$E_g$(Cu₂CdSnS₄) = 1.38 eV.

CdO is a semiconductor. Its forbidden gap is around 0.84 eV.

Cd₅Te₄Se is known to have a forbidden gap of approximately 1.43 eV.

Going from CdTe to K₂Cd₂Te₃, the forbidden gap rises from 1.48 eV to 1.93 eV.

Ca₂CdP₂ is a semiconductor. Its forbidden gap is approximately 1.98 eV.

Consider CdGa₂O₄, which has a forbidden gap of approximately 3.5 eV.

For CsCdDySe₃, the forbidden gap is approximately 2.57 eV.

CdMoTeO₆ has a forbidden gap of about 3.59 eV.

For CdTiO₃, $E_g$ = 2.8 eV.